The valence and conduction bands of thallium lead iodide (TlPbI3) are separated by approximately 2.3 eV. Pb0.97Ge0.03Se exhibits an energy gap of approximately 0.25 eV. How wide is the energy gap in Pb3Nb4O13? It's around 2.95 eV. The accepted value for the energy gap of lead monosulfide (PbS) is 0.41 eV. It takes around 0.34 eV to lift an electron across the energy gap of PbTe0.45Se0.35S0.2. The conduction band of PbFe2Te4 lies around 0.55 eV above its valence band.